Cs3Bi2I6Br3
Band-gap energy: 2.05 eV

Cs3Bi2Br4.44I4.56
Band-gap energy: 2.13 eV

CsBi2
Band-gap energy: 0 eV

CsFe2As2
Band-gap energy: 0 eV

Cs2Nb4O11
Band-gap energy: 3.7 eV

Cs2NaVCl6
Band-gap energy: 2.64 eV

CsMg0.25W1.75O6
Band-gap energy: 3.5 eV

CsYSiS4
Band-gap energy: 3.8 eV

Cs4HgSe4HO0.5
Band-gap energy: 1.7 eV

CsCuZrS3
Band-gap energy: 1.42 eV